Table 4. Forbidden gap of some solids
Material	Eg (eV)
SrAuSi₃	0
SrSi₆N₈	3.6
Ba₂Si₅N₈	4.43
Ru₂Si₃ (orthorhombic)	1.08
dicalcium silicide (Ca₂Si)	0.9
LaRuSi₃	0